[experimental] CdGeAs2 (I-42d): Height above the valence-band top of the acceptor (p-type) level that Cr doping introduces into the band gap of CdGeAs2 (approximate; the site Cr occupies is not stated): value = 0.16 eV
[experimental] ZnO (P63mc, film, 295 K): Approximate onset energy of the sub-gap charge-transfer absorption band that Co2+ on the Zn site adds to ZnO (2 to 11% Co, room temperature), assigned by the authors to excitation from the valence band to the Co2+/+ acceptor level; the band extends to the ZnO edge near 3.22 eV: value = 2.85 eV
[experimental] InAs (F-43m, 2 K): Band-gap bowing parameter C of GaxIn1-xAs at 2 K, from layers with Ga fraction x = 0.44 to 0.49; positive C means the gap lies C*x*(1-x) below the straight line between InAs and GaAs: value = 0.475 eV
[experimental] Li3N (P6/mmm, in the basal plane): Activation enthalpy of Li+ conduction perpendicular to c in a nominally pure Li3N single crystal, attributed to hopping through in-plane Li(2) vacancies already present (thought to come from residual hydrogen). It is an effective barrier for vacancy-mediated transport, not a vacancy formation energy; positive is an energy cost: value = 0.29 eV
[experimental] GaN (P63mc): Acceptor level (-/0) of isolated Be on a Ga site in GaN, deepest polaronic state (Be2): height above the valence band maximum in the low-temperature limit; dilute Be (up to 2e19 cm-3): value = 0.38 eV
[experimental] LaRhO3 (Pnma, film, 12 nm, 10 K): Depth of the valence-band maximum below the Fermi level (positive = below; a lower bound on the band gap, not the full gap) in undoped LaRhO3, the x = 0 reference of a La1-xSrxRhO3 film series: value = 0.54 eV
[experimental] Sn (I41/amd): Work function (vacuum level minus Fermi level) of metallic tin, handbook reference value with no crystal face specified: value = 4.38 eV
[experimental] TlInTe2 (I4/mcm): Activation energy of conduction from a defect level in p-type TlInTe2 with excess Te (TlInTe2.04, Te taken to be interstitial): the smaller of the values along and across the chains, against 0.12 eV without excess Te: value = 0.1 eV
[experimental] TiC (Fm-3m): Activation energy of carbon self-diffusion in TiC0.887 at 1723-2553 K; the crystal already holds structural C vacancies, so this reflects C vacancy migration and is not a formation energy: value = 4.588 eV
[experimental] SiC (F-43m): Lowest indirect exciton gap of SiC in the wurtzite 2H structure (P63mc, 100% hexagonality), up from 2.390 eV in zinc-blende 3C-SiC; the gap itself, not the difference: value = 3.33 eV
[experimental] GaCuS2 (I-42d, film): Optical (sub-gap absorption) energy of the Fe-induced intermediate band in CuGa1-xFexS2 with x = 0.075 (7.5% of Ga replaced by Fe); the undoped film's direct gap is 2.43 eV: value = 1.54 eV
[experimental] KI (Fm-3m): Formation enthalpy of one Schottky defect in KI, that is a separated K vacancy plus I vacancy (total for the pair, not the K vacancy alone; positive means it costs energy): value = 2.21 eV